CoGe2 is a metallic conductor, and has no band gap. LuCoC2 is a metal, with no band gap. LiCoPO4 is a wide-gap material whose band gap is about 4.6 eV. The band gap of CoAs2 is approximately 0.35 eV. For Co3Th7, the band gap is zero. CoNb4Si is a metal (Eg = 0 eV). UCoAl is a metallic conductor, and has no band gap. CoSe2 is metallic, so its band gap is 0 eV. Ti3Co is a metallic conductor, and has no band gap. How wide is the band gap in CoTeO4? It's 2.42 eV.